Reported measurements

- C24H12 (P21/c): Zero-pressure bulk modulus of beta-coronene from a third-order Birch-Murnaghan fit to its volume between 1.0 and 19.5 GPa, with a fitted pressure derivative of 9.3: value (measured) 8.1 GPa
- SiNi (Pnma, powder): Zero-pressure bulk modulus K0 = -V dP/dV of MnP-type (Pnma) NiSi at room temperature, from a Birch-Murnaghan fit to cell volume against pressure with K0' fixed at 4 and V0 fixed at 12.1499 A^3 per atom (uncertainty 3 GPa; positive means the volume shrinks under pressure): value (measured) 165 GPa
- NbP (I41md): Approximate pressure at which NbP changes from a semimetal to a metal on compression, with no change of crystal structure: value (measured) 36 GPa
- Ca (Fm-3m, powder, 295 K): Pressure at which fcc calcium begins to change to bcc on compression at room temperature (lower end of the observed range, 19.3 to 20.4 GPa): value (measured) 19.3 GPa